- MnSO4 (Cmcm, by magnetic susceptibility, on a powder): Néel temperature (lab-measured) 12 K
- NiMoO4 (P2/c): Néel temperature (lab-measured) 60 K
- CaCu3Pt4O12 (Im-3): Néel temperature (lab-measured) 40 K
- Cu2P2O7 (C2/c, roughly, by magnetic susceptibility, on a powder): Néel temperature (lab-measured) 27 K
- CePdIn (P-62m, roughly, by resistivity and heat capacity, on a single crystal): Néel temperature (lab-measured) 1.6 K
- GdRu2Si2 (I4/mmm, roughly, of the Gd moments, for Gd): Néel temperature (lab-measured) 46 K
- KRuO4 (I41/a): Néel temperature (lab-measured) 22 K
- MnI2 (P-3m1, by neutron diffraction): Néel temperature (lab-measured) 4 K
- CeGeSc (I4/mmm, roughly, on a polycrystal): Néel temperature (lab-measured) 46 K
- Ba2LiOsO6 (Fm-3m, roughly): Néel temperature (lab-measured) 8 K
- Cu2H3ClO3 (P21/c, the upper of two magnetic transitions, from the specific heat): Néel temperature (lab-measured) 18 K
- Rb2MnCl4 (I4/mmm, roughly, by neutron diffraction): Néel temperature (lab-measured) 57 K